Forbidden gap
- Fe2Mo3O8: 1.0 eV
- LuMo6S8: 0 eV
- Mo6S3Br6: 1.64 eV
- Bi2Mo3O12: 2.88 eV
- Bi2Mo2O9: 3.1 eV
- Pb2MoO5: 4.25 eV
- Mo4Ru2Se8: 1.3 eV
- Sr2FeMoO6: 0 eV
- SnMo6Se8: 0 eV
- Mo6S6Br2: 0 eV